| Compound | $E_g$ (eV) |
|---|---|
| Cu₂CdSnS₄ | 1.38 |
| Cu₂FeSnS₄ | 1.5 |
| Rb₂SnCl₆ | 4.42 |
| Cs2Sn0.25Ti0.75Br6 | 1.81 |
| SnCu₅ | 0 |
| K₂Sn₂S₈ | 2.16 |
| Ag₈SnSe₆ | 0.82 |
| CsSnCl1.5Br1.5 | 2.26 |
| K₂Sn₂S₅ | 2.36 |
| Pd₂YSn | 0 |